Experiment gives NaScS2 (R-3m, powder) a unit cell of a = 3.75 Å. Experiments find that Zn0.92Pb0.07Cr2Se4 (Fd-3m, doped, cubic spinel, 293 K) has a unit cell of a = 10.49 Å. Experiments find that Sr2SiO4 (P21/c, powder, 298 K) has a unit cell of a = 5.66 Å, b = 7.08 Å. Experiments find that EuTl3 (Pm-3m) has a unit cell of a = 4.72 Å, 26.3 Å³ per atom. Experiment gives PrAlGe (I41md) a unit cell of a = 4.25 Å, c = 14.64 Å, 22.1 Å³ per atom. Experiments find that TlBiSe2 (R-3m) has a unit cell of a = 4.25 Å. Experiments find that LaRh2 (Fd-3m) has a unit cell of a = 7.64 Å. Experiments find that SnS (Pnma) has a unit cell of b = 3.98 Å. Experiment gives CdAg (Pm-3m, powder) a unit cell of a = 3.33 Å. Experiments find that Ti3Al0.4Sn0.6C2 (P63/mmc) has a unit cell of a = 3.11 Å, c = 18.61 Å. Experiment gives BaCoS2 (P2/c, powder, 300 K) a unit cell of a = 4.58 Å, b = 8.94 Å, c = 6.44 Å. Experiments find that C3H4O3N (P-1, 293 K) has a unit cell of 9.8 Å³ per atom. Experiment gives DyGa2 (P6/mmm) a unit cell of a = 4.2 Å, c = 4.07 Å, 20.7 Å³ per atom. Experiments find that H5C6I3N4 (P21/c, 296 K) has a unit cell of 16.7 Å³ per atom. Experiment gives ThS (Fm-3m) a unit cell of a = 5.67 Å, 22.8 Å³ per atom. Experiment gives Nb3Rh0.5Au0.5 (Pm-3n) a unit cell of a = 5.17 Å. Experiment gives Ba3ErRu2O9 (P63/mmc) a unit cell of a = 5.87 Å, c = 14.47 Å, 14.4 Å³ per atom. Experiments find that ZrSiS (P4/nmm, powder, tetragonal layered) has a unit cell of a = 3.54 Å, c = 8.05 Å. Experiments find that Gd2Be2GeO7 (P-421m) has a unit cell of a = 7.48 Å, c = 4.84 Å, 11.3 Å³ per atom. Experiment gives TiBrO (P21/m, 18 K) a unit cell of 18.6 Å³ per atom. Experiment gives KLiMnS2 (I4/mmm, 3.5 K) a unit cell of a = 4.03 Å, c = 13.15 Å. Experiments find that NaVO3 (C2/c, powder) has a unit cell of a = 10.54 Å, b = 9.46 Å, c = 5.88 Å. Experiments find that Eu2SiS4 (P21/m, powder) has a unit cell of a = 6.51 Å, b = 6.59 Å, c = 8.22 Å. Experiment gives Sr0.7Na0.15La0.15TiO3 (I4/mcm) a unit cell of a = 5.51 Å, c = 7.8 Å. Experiment gives Cd2As3I (Cc) a unit cell of a = 8.44 Å, b = 9.59 Å, c = 7.95 Å. Experiment gives C (R-3m) a unit cell of a = 2.46 Å, c = 10.04 Å, 8.7 Å³ per atom. Experiment gives BeCo (Pm-3m) a unit cell of a = 2.61 Å, 8.8 Å³ per atom. Experiments find that Fe2Ge3 (P-4c2, 298 K) has a unit cell of a = 5.6 Å, c = 8.95 Å. Experiments find that CsZn4BP2O11 (P21/m, 296 K) has a unit cell of 14.7 Å³ per atom. Experiment gives Hf0.85Y0.15O1.925 (Fm-3m) a unit cell of a = 5.12 Å. Experiment gives CeGa0.87Si1.13 (I41/amd, 120 K) a unit cell of a = 4.24 Å. Experiment gives LiCa2HC3 (P4/mbm, 150 K) a unit cell of a = 6.82 Å, c = 3.75 Å, 12.5 Å³ per atom.